| Compound | Band gap (eV) |
|---|---|
| Cu2MgSn3S8 | 1.65 |
| SnCu5 | 0 |
| Cu1.97Zn0.98Ge0.09Si0.93Se4 | 2.04 |
| Cu0.68Ga0.64Ge0.35S2 | 2.3 |